Laboratory data

[experimental] MgGeN2 (Pna21, powder, wurtzite-derived orthorhombic): unit cell = a = 5.494 Å, b = 6.611 Å, c = 5.166 Å
[experimental] NiPt (Fm-3m): unit cell = a = 3.747 Å
[experimental] C5H8N10 (P21, 200 K): unit cell = 10.50 Å³ per atom
[experimental] Ge3Bi4O12 (I-43d): unit cell = a = 10.497 Å, 15.22 Å³ per atom
[experimental] NaAgF4 (I4/mcm): unit cell = a = 5.54 Å, c = 10.56 Å, 13.50 Å³ per atom
[experimental] Ti0.5Hf0.5B2 (P6/mmm): unit cell = a = 3.085 Å, c = 3.368 Å
[experimental] CaO (Fm-3m, powder): unit cell = a = 4.81 Å
[experimental] YbOBr (P4/nmm, powder): unit cell = c = 8.309 Å
[experimental] BaCo2Al9 (P6/mmm): unit cell = a = 7.916 Å, c = 3.97 Å
[experimental] Bi2S3 (Pnma, powder): unit cell = c = 11.15 Å
[experimental] SiPbO3 (P2/c): unit cell = 14.93 Å³ per atom
[experimental] Y(MnSn)6 (P6/mmm): unit cell = a = 5.541 Å, c = 9.035 Å
[experimental] Mn3IrSi (P213, powder, 5 K): unit cell = a = 6.491 Å
[experimental] Gd2Pt2O7 (Fd-3m, powder, 300 K): unit cell = a = 10.263 Å
[experimental] Nd3Tl (Pm-3m): unit cell = a = 4.922 Å, 29.81 Å³ per atom
[experimental] LaNi5 (P6/mmm): unit cell = a = 5.018 Å
[experimental] Tb(OH)2Cl (P21/m, 140 K): unit cell = a = 6.152 Å, b = 3.709 Å, c = 6.659 Å
[experimental] KRu4O8 (I4/m): unit cell = a = 9.866 Å, c = 3.131 Å, 11.72 Å³ per atom
[experimental] NaCd0.5Sn1.5O4 (Pnma, 298 K): unit cell = a = 9.56 Å, b = 3.171 Å, c = 11.281 Å
[experimental] ThSb (Fm-3m): unit cell = a = 6.318 Å
[experimental] Ge (Fd-3m, diamond cubic): unit cell = a = 5.658 Å
[experimental] Ag4SN2O2 (Pna21): unit cell = a = 10.42 Å, b = 5.78 Å, c = 8.95 Å, 14.97 Å³ per atom
[experimental] Co1.25Cr0.75FeGe (Fm-3m, 295 K): unit cell = a = 5.765 Å
[experimental] YFe11Ti (I4/mmm): unit cell = a = 8.48 Å, c = 4.771 Å
[experimental] Ta5Si3 (I4/mcm): unit cell = a = 9.88 Å, c = 5.06 Å, 15.44 Å³ per atom
[experimental] FeH4SO6 (Pccn, 293 K): unit cell = a = 6.316 Å, b = 7.755 Å, c = 8.988 Å, 9.17 Å³ per atom
[experimental] Ca3Ti2O7 (Cmc21, 300 K): unit cell = a = 19.528 Å
[experimental] MnI2 (P-3m1): unit cell = c = 6.82 Å
[experimental] C5H3ON3S (C2/c, 153 K): unit cell = 12.35 Å³ per atom
[experimental] Rh4Pd3Pt3 (Fm-3m): unit cell = a = 3.865 Å
[experimental] BaH5C3SO6 (P21/m, 295 K): unit cell = 11.31 Å³ per atom
[experimental] C10H16CdN2O4S4 (P-1, 294 K): unit cell = 11.50 Å³ per atom